Table 5. Bandgap of some solids
Material	E_g (eV)
NaEr(MoO₄)₂	3.69
Na₂IrO₃	0.42
Na₆Cd₇S₁₀	2.62
Na₂Ca₂(CO₃)₃	6.05
Na₂La₂Ti₃O₁₀	3.5
Na₃PS₄	4.05
Cs₂NaBiCl₆	3.42
NaBiMo1.5W0.5O8	3.13
Hg₄Na	0
NaBi(WO₄)₂	3.47